Band gap
- V2PO5: 0.48 eV
- Pb5(VO4)3Cl: 2.99 eV